Energy gap
- Bi₂CrO₆: 2.05 eV
- CrAg(PS₃)₂: 1.32 eV